ZnSnAs₂
Band gap: 0.7 eV

Rb₂Cr₃As₃
Band gap: 0 eV

LaPd₂As₂
Band gap: 0 eV

B₁₂As₂
Band gap: 3.47 eV

AsOsZr
Band gap: 0 eV

Na0.35K0.65AsSe2
Band gap: 2.01 eV

As₂S₃
Band gap: 2.5 eV

PtAs₂
Band gap: 0.5 eV

CeRu₄As₁₂
Band gap: 0.1 eV

IrAs₂
Band gap: 1.0 eV